LuCoC2 is a metallic conductor, and has no band gap.

The band gap of CeCoGe2 is 0 eV, as it is metallic.

Co4La3Sn13 is metallic, so its band gap is 0 eV.

For CoAs2, $E_g$ = 0.35 eV.

The band gap of Ti2Co is 0 eV, as it is metallic.

CoAl is a metallic conductor, and has no band gap.